Table 4. Band-gap energy of some solids
Material	Eg (eV)
Mo6S3Br6	1.64
Ge0.969Ga0.026Mo0.005O2	4.6
molybdenum monoboride	0
Mo6I2S6	0
NaBiMo1.5W0.5O8	3.13
SnMo6S8	0
Ca2ZnN2	1.6
Ca6As1.01Sb0.99N2	1.5
Sr2Si5N8	4.68
CuH3C4IN	2.28